Measured properties

Experiment gives ZrB2 (P6/mmm, 300 K) an elastic constant C33 of 436 GPa.

Experiments find that Ti3Al (P63/mmc) has an elastic constant C33 of 225 GPa.

Experiment gives AgGaSe2 (I-42d) an elastic constant C33 of 71 GPa.

Experiments find that MgSiO3 (Pbca) has an elastic constant C33 of 171 GPa.

Experiment gives Si(NiO2)2 (Pnma, 293 K) an elastic constant C33 of 340 GPa.

Experiments find that YbPO4 (I41/amd) has an elastic constant C33 of 315 GPa.

Experiment gives ZrO2 (P21/c) an elastic constant C33 of 258 GPa.

Experiments find that MgF2 (P42/mnm, 300 K) has an elastic constant C33 of 205 GPa.

Experiments find that Se (P3221, at room temperature, on a single crystal) has an elastic constant C33 of 84 GPa.

Experiment gives GaN (P63mc, 300 K) an elastic constant C33 of 398 GPa.

Experiment gives CaMg(CO3)2 (R-3) an elastic constant C33 of 113 GPa.

Experiment gives Zn (P63/mmc, 300 K) an elastic constant C33 of 64 GPa.

Experiment gives CH4N2O (P-421m, 298 K) an elastic constant C33 of 51 GPa.

Experiments find that Zr (P63/mmc, 300 K) has an elastic constant C33 of 165 GPa.

Experiment gives SiO2 (P3121, alpha-quartz (trigonal, point group 32), 296.15 K) an elastic constant C33 of 106 GPa.